Table 7. Band gap of some solids
Material	Eg (eV)
Ba2ScTaO6	4.66
FeAgO2	1.82
KLaTiO4	4.09
ThTeO	1.45